Measurements on Zn4Si2H4O10 (Imm2, orthorhombic hemimorphite) yield an elastic constant C22 of 147 GPa.
Measurements on Mg2SiO4 (Imma) yield an elastic constant C22 of 383 GPa.